Band gap
- Zn₄B₆O₁₃: 5.8 eV
- Ca₂GdSbO₆: 4.7 eV
- Sm₂CuO₄: 1.2 eV
- NaMnPO₄: 5.18 eV
- BaTaO₂N: 1.8 eV
- Ba₂In₂O₅: 2.94 eV